SrSe possesses an energy gap of around 3.81 eV. Take the energy gap of Cu1.97Zn0.98Ge0.09Si0.93Se4 to be around 2.04 eV. The energy gap of Tl0.8In0.8Sn0.2Se2 (1.79 eV) is narrower than that of Pb2P2Se6 (1.88 eV).